| Material | Eg (eV) |
|---|---|
| AgAlSnSe4 | 1.85 |
| Ga2SeTe2 | 1.27 |